| Material | Energy gap (eV) |
|---|---|
| Zr₅Sb₃ | 0 |
| Cs₄MnSb₂Cl₁₂ | 2.98 |